Table 1. Band gap of some solids
Material	E_g (eV)
SrGe3	0
SrTiN2	1.63
KSrCO3F	6.36
SrHgGeSe4	2.42
strontium iron niobate (Sr2FeNbO6)	2.06
SrNi5As3	0